| Material | E_g (eV) |
|---|---|
| Ba3Sc2Ag2Se2O5 | 2.58 |
| PrO2 | 2.0 |
| titanium oxyfluoride (TiOF2) | 2.97 |
| lanthanum monoxide | 0 |
| LuFeO3 | 2.06 |
| beryllium aluminum oxide | 9.0 |